manganous fluoride
Band-gap energy: 9.0 eV

manganese pyrovanadate
Band-gap energy: 1.75 eV

manganese monogermanide
Band-gap energy: 0 eV

Mg0.375Mn0.625GeN2
Band-gap energy: 2.7 eV